| Material | $E_g$ (eV) |
|---|---|
| InSbSe₃ | 1.1 |
| Na₂In₂GeS₆ | 3.17 |
| CuGa0.95In0.05Se2 | 1.65 |
| In₄SnSe₄ | 1.6 |
| InTlSnS₄ | 1.8 |
| LiIn(IO₃)₄ | 4.27 |